composition, source, NMR shielding span [ppm]
"CaCrO4 (I41/amd, by solid-state NMR, on a powder, for Ca)", experimental, 87
"SnO (P4/nmm, by ¹¹⁹Sn NMR, for Sn)", experimental, 988
"CaCO3 (Pnma, by solid-state NMR, on powdered coral, for Ca)", experimental, 49
"K2PtCl4 (P4/mmm, by solid-state NMR, on a powder, for Pt)", experimental, 10420